Ag5P(S2Cl)2
Energy gap: 2.71 eV

Ca2BN2Cl
Energy gap: 3.99 eV

CsCl
Energy gap: 8.3 eV

BaBiClO2
Energy gap: 3.71 eV

Cs3Sb0.48Bi1.52Cl9
Energy gap: 2.88 eV

RbCl
Energy gap: 8.29 eV

CdSnSCl2
Energy gap: 2.87 eV

BiOCl
Energy gap: 3.22 eV

CsPbBr0.6Cl2.4
Energy gap: 2.79 eV

LiCl
Energy gap: 9.4 eV